Values from experiment

[lab-measured] KSbTeO6 (Fd-3m): unit cell = a = 10.089 Å
[lab-measured] Ni2InSbO6 (R3, powder, ordered corundum derivative (Ni3TeO6 type), hexagonal setting): unit cell = a = 5.216 Å, c = 14.014 Å
[lab-measured] PrMg (Pm-3m): unit cell = a = 3.898 Å, 29.61 Å³ per atom
[lab-measured] MnPSe3 (R-3, rhombohedral layered van der Waals, hexagonal setting): unit cell = a = 6.387 Å, c = 19.996 Å
[lab-measured] TlPH2O4 (P21/c): unit cell = 13.16 Å³ per atom
[lab-measured] La0.952Gd0.048VO4 (I41/amd, nanostructure): unit cell = a = 7.431 Å, c = 6.524 Å
[lab-measured] Ca3H2Pb (Cmcm, 296 K): unit cell = a = 8.937 Å, b = 11.47 Å, c = 5.255 Å, 22.45 Å³ per atom
[lab-measured] Fe3C9S2O9 (P-1, 100 K): unit cell = 15.89 Å³ per atom
[lab-measured] SrSe (Fm-3m, film): unit cell = a = 6.251 Å
[lab-measured] Fe3C (Pnma, 260 K): unit cell = a = 5.084 Å, b = 6.753 Å, c = 4.516 Å, 9.69 Å³ per atom
[lab-measured] CI (P21/c, 100 K): unit cell = 25.07 Å³ per atom
[lab-measured] Li2SnH10O8 (P21/c, 100 K): unit cell = 8.04 Å³ per atom
[lab-measured] C10H26IN2O6Rb (P-1, 293 K): unit cell = 9.80 Å³ per atom
[lab-measured] SmZn (Pm-3m): unit cell = a = 3.622 Å, 23.76 Å³ per atom
[lab-measured] AsH22C3N9O6 (Cc, 235 K): unit cell = 8.56 Å³ per atom
[lab-measured] Cs2NaTbCl6 (Fm-3m, powder): unit cell = a = 10.764 Å
[lab-measured] Fe0.1Ni0.9 (Fm-3m): unit cell = a = 3.536 Å
[lab-measured] C6H8O2N3Cl (P21/c, 298 K): unit cell = 10.38 Å³ per atom
[lab-measured] Na4Al3Si3ClO12 (P-43n, 316 K): unit cell = a = 8.887 Å, 15.26 Å³ per atom
[lab-measured] C18H16Cl2N4Pd (P-1, 100 K): unit cell = 10.46 Å³ per atom
[lab-measured] YbSbPd (Pnma): unit cell = a = 7.256 Å, b = 4.583 Å, c = 7.854 Å, 21.76 Å³ per atom
[lab-measured] PrMo2Si2C (P4/mmm, tetragonal CeCr2Si2C-type): unit cell = a = 4.214 Å, c = 5.409 Å
[lab-measured] BHO2 (P21/c, 183 K): unit cell = 8.79 Å³ per atom
[lab-measured] SmSF (P4/nmm, 293 K): unit cell = a = 3.884 Å, c = 6.88 Å
[lab-measured] Sr2H3NO6 (P-62m, 293 K): unit cell = a = 6.604 Å, c = 3.558 Å, 11.20 Å³ per atom
[lab-measured] FeH16C4N2Cl4 (Pbca, 92 K): unit cell = a = 7.103 Å, b = 21.688 Å, c = 7.311 Å, 10.43 Å³ per atom
[lab-measured] Cs8Ga5H15 (Fd-3, 298 K): unit cell = a = 17.316 Å, 23.18 Å³ per atom
[lab-measured] C14H18CoN2O5 (P1, 296 K): unit cell = 10.97 Å³ per atom
[lab-measured] Tb3FeGaS7 (P63, 173 K): unit cell = a = 9.641 Å, c = 6.102 Å
[lab-measured] SnSe2 (P-3m1, powder, hexagonal layered): unit cell = a = 3.81 Å, c = 6.133 Å
[lab-measured] PH6C5NO3 (Pna21, 295 K): unit cell = a = 7.546 Å, b = 10.948 Å, c = 7.804 Å, 10.07 Å³ per atom
[lab-measured] SrErCuS3 (Cmcm, powder): unit cell = a = 3.931 Å, b = 12.971 Å, c = 10.116 Å